Ba₂In₂O₅ is characterized by a forbidden gap of 2.94 eV.

BaHgGeSe₄ is characterized by a forbidden gap of 2.49 eV.

How wide is the forbidden gap in BaIn₂Se₄? It's around 2.62 eV.

BaHf0.64Zr0.36S3 is a semiconductor. Its forbidden gap is about 1.96 eV.